Values from experiment

According to lab measurements, LaCoAsO (P4/nmm, powder, 1111-type tetragonal, 300 K) has a unit cell of a = 4.048 Å, c = 8.462 Å. In the laboratory, KC4SO3F9 (P-1, 173 K) shows a unit cell of 13.14 Å³ per atom. In the laboratory, Sb2Se3 (Pnma, powder) shows a unit cell of a = 11.781 Å, b = 3.977 Å, c = 11.631 Å. In the laboratory, LaCo4P9Ge3 (Im-3, filled skutterudite, 300 K) shows a unit cell of a = 7.929 Å. In the laboratory, CaMn2O4 (Pbcm, powder, orthorhombic postspinel, Pbcm setting, 300 K) shows a unit cell of a = 3.158 Å, b = 9.992 Å, c = 9.674 Å. In the laboratory, SiH9C3Cl (P21/m, 157 K) shows a unit cell of 11.72 Å³ per atom. According to lab measurements, Sm2FeAl4Ge2 (I4/mmm, polycrystal) has a unit cell of a = 4.178 Å. In the laboratory, Ca5Ga2As6 (Pbam) shows a unit cell of a = 11.357 Å, b = 13.224 Å, c = 4.138 Å, 23.90 Å³ per atom. According to lab measurements, C6H11F6N2Ta (P212121, 200 K) has a unit cell of a = 9.216 Å, b = 9.763 Å, c = 12.502 Å. According to lab measurements, KC2O4N4H3 (P21/c, 296 K) has a unit cell of 11.22 Å³ per atom. According to lab measurements, LiB6S4Cl6O8 (P-1, 120 K) has a unit cell of 18.23 Å³ per atom. According to lab measurements, Rh7Pb3O15 (P63/mcm, 293 K) has a unit cell of a = 10.354 Å, c = 13.284 Å, 12.33 Å³ per atom.